CuHgSCl exhibits a bandgap of approximately 1.52 eV. Cu2GeSe3 has a bandgap of around 0.78 eV. The bandgap of SrTmCuS3 is around 2.57 eV. For In2Cu0.9AgTe4, E_g = 0.89 eV. CeCu3Al2 has a bandgap of 0 eV. It is a metal. The conduction band of CsCuBr3 lies approximately 1.8 eV above its valence band.